Fe10Ti10O35 possesses a band gap of about 2.5 eV.

Strontium titanium oxide has a band gap of 3.2 eV.

It takes around 2.2 eV to lift an electron across the band gap of La5Ti2AgS5O7.

With a band gap of about 2.81 eV, Ti0.95Zr0.05O2 is a semiconductor.

For Y0.667Cu3Ti4O12, the band gap is 1.8 eV.

Pb0.67La0.22TiO3 possesses a band gap of approximately 3.26 eV.